CuS (P63/mmc, load 0.98 N) by measurement -> Vickers hardness 0.971 GPa
HfScAl6 (Pm-3m, load 1.96 N) by measurement -> Vickers hardness 1.38 GPa
NiAl (Pm-3m, polycrystal) by measurement -> Vickers hardness 2.95 GPa
Hg3S2Cl2 (I213, load 0.147 N) by measurement -> Vickers hardness 0.441 GPa
PbGa2S4 (Fddd, polycrystal) by measurement -> Vickers hardness 2.65 GPa
Cr7C3 (Pnma) by measurement -> Vickers hardness 20.6 GPa
FeTe2 (Pnnm) by measurement -> Vickers hardness 2.91 GPa
Ta0.7Nb0.3C (Fm-3m, 95.7% dense, load 98 N) by measurement -> Vickers hardness 14.7 GPa
Al(FeB)2 (Cmmm, polycrystal, load 1.96 N) by measurement -> Vickers hardness 9.3 GPa
YTaO4 (C2/c, polycrystal, load 9.8 N) by measurement -> Vickers hardness 4.5 GPa
Ti3SiC2 (P63/mmc, polycrystal) by measurement -> Vickers hardness 3 GPa
Pt0.776Ni0.224 (Fm-3m, load 9.81 N) by measurement -> Vickers hardness 2.12 GPa